Measured properties

CaTiO3 (Pnma, powder): Approximate solubility limit of Cu on the Ca site of orthorhombic CaTiO3, as x in Ca1-xCuxTiO3, for powders calcined at 800 °C in O2; at x = 0.04 and above, CaCu3Ti4O12 separates as a second phase by measurement -> value 0.02 Cu atoms per formula unit